GdPdBi is characterized by a band gap of around 0.08 eV. Gd₄Ti(SeO)₄ has a band gap of about 0.38 eV.